The forbidden gap of CuCd2InSe4 is about 1.05 eV. The valence and conduction bands of In0.8Ga1.2HgSe4 are separated by 1.89 eV. BaFe2Se3 ($E_g$ = 0.25 eV) is a narrow-gap material. The conduction band of europium selenide (EuSe) lies about 1.8 eV above its valence band.